The conduction band of KSnAsS5 lies 2.11 eV above its valence band.

Cu2MnGeS4 is a semiconductor whose band gap is 2.21 eV.

The valence and conduction bands of RbTaGeS5 are separated by about 1.92 eV.

CuCr2S4 is a metal (Eg = 0 eV).

The band gap is 2.1 eV in GdScS3, against 1.33 eV in In2FeS3.6Se0.4.